Zn0.11Cd0.89Se is known to have a band gap of approximately 1.82 eV. With a band gap of 1.63 eV, Ba(CuSe)2 is a semiconductor. Ag2SeO3 is known to have a band gap of 3.72 eV. In0.8Ga1.2HgSe4 is a semiconductor with a band gap of 1.89 eV.